The band gap of Ba2LaBiO6 is 1.6 eV.

The band gap of La3LuSe6 is around 1.26 eV.